CdS (P63mc, film): Position of the (002) X-ray peak (Cu Kα1) of hexagonal CdS films with 10% of Cd replaced by Fe, up from 26.56° at 5% Fe; a higher angle means a shorter c axis by measurement -> value 26.58 degrees 2-theta